OsBe₂ is metallic, so its forbidden gap is 0 eV. How wide is the forbidden gap in Cd0.99Be0.01Te? It's 1.53 eV.